Band gap
- PbCl2: 4.88 eV
- Ba4Ge3S9Cl2: 2.91 eV
- Cs2NaInCl6: 4.9 eV
- Cs2WO1.3Cl4.7: 1.35 eV